Bandgap
- ruthenium diarsenide (RuAs2): 0.8 eV
- trizinc diarsenide: 0.93 eV
- niobium diarsenide: 0 eV
- In0.7Ga0.3As: 0.58 eV
- RhAsSb: 0.4 eV
- CaAs3: 0.17 eV
- OsAsS: 1.3 eV
- KCo2As2: 0 eV
- RbZn4As3: 0.58 eV
- Ba2As2S4.8Se0.2: 1.92 eV